Measured properties

Lu0.9Y0.1VO4 (I41/amd, 295 K) by measurement -> unit cell a = 7.018 Å, c = 6.246 Å
Ag7P3S11 (C2/c) by measurement -> unit cell 20.88 Å³ per atom
Ga0.85Sn0.15Pd (P213) by measurement -> unit cell a = 4.95 Å
Rh3Mo (P63/mmc) by measurement -> unit cell a = 5.456 Å, c = 4.35 Å
MgSiO3 (Pnma) by measurement -> unit cell c = 4.777 Å
Mg3Bi2 (P-3m1, powder, trigonal A-type rare earth oxide structure) by measurement -> unit cell a = 4.653 Å, c = 7.39 Å
Al13Co4 (Pmn21) by measurement -> unit cell a = 8.158 Å, b = 12.342 Å, c = 14.452 Å, 14.27 Å³ per atom
Na3AsSO15 (P212121, 213 K) by measurement -> unit cell a = 9.22 Å, b = 12.831 Å, c = 13.906 Å, 20.56 Å³ per atom
Gd2O2CN2 (P-3m1, powder) by measurement -> unit cell c = 8.231 Å
BaNiF4 (Cmc21, 296 K) by measurement -> unit cell a = 4.159 Å, b = 14.492 Å, c = 5.808 Å, 14.59 Å³ per atom
NiSe (P63/mmc) by measurement -> unit cell a = 3.661 Å, c = 5.358 Å
BP (F-43m, powder, zinc blende) by measurement -> unit cell a = 4.536 Å
LuPo (Fm-3m) by measurement -> unit cell a = 6.159 Å
EuCuMo2O8 (Pbca) by measurement -> unit cell a = 9.777 Å, b = 14.67 Å, c = 10.286 Å, 15.37 Å³ per atom
Sr3Sn13Rh4 (Pm-3n) by measurement -> unit cell a = 9.801 Å, 23.54 Å³ per atom
Er2Si2O7 (P21/c, powder, type D monoclinic, 10 K) by measurement -> unit cell a = 4.681 Å, b = 5.557 Å, c = 10.786 Å
K4P4H7Ru2O18 (P21/c) by measurement -> unit cell 12.46 Å³ per atom
ZrTe5 (Cmcm) by measurement -> unit cell a = 3.987 Å, b = 14.53 Å, c = 13.724 Å
Zn4B6SeO12 (I-43m, 300 K) by measurement -> unit cell a = 7.683 Å, 9.86 Å³ per atom
C3H5O2N2Cl (P21/c, 198 K) by measurement -> unit cell 9.45 Å³ per atom
C20H21 (P-1, 100 K) by measurement -> unit cell 9.24 Å³ per atom
MgP4O11 (P21/c) by measurement -> unit cell 12.92 Å³ per atom
VCl3 (R-3, film, 1 layer, 4.3 K) by measurement -> unit cell a = 5.96 Å
Tl4SnTe3 (I4/mcm) by measurement -> unit cell a = 8.836 Å, c = 13.052 Å, 31.84 Å³ per atom